formula & method & zero-point shift of the gap [meV] \\
\hline
GaN (P63mc, from extrapolating the gap's dependence on temperature) & experiment & -180 \\